Take the energy gap of MgBr₂ to be 8.2 eV. The valence and conduction bands of MgY₂S₄ are separated by around 2.38 eV. Mg(ScS₂)₂ has a 3.0 eV energy gap. For Li0.02Mg0.99Zr0.99N2, E_g = 2.0 eV. Mg₁₀Ir₁₉B₁₆ is a metallic conductor, and has no energy gap. CaMg₂N₂ is a wide-gap material with an energy gap of 3.2 eV. What is the energy gap of LuNiAl? It has none, as it is a metal. Lu₂Fe₃Si₅ has no energy gap: it is a metal. Cd(LuS₂)₂ has an energy gap of approximately 2.5 eV. B₄LuRu₄ has no energy gap: it is a metal.